Eu(MgBi)2 (P-3m1, polycrystal, 4.3e+19 carriers per cm³, Hall, 295 K) by measurement -> hole mobility 202 cm²/(V s)
Ge (Fd-3m, 295 K) by measurement -> hole mobility 1900 cm²/(V s)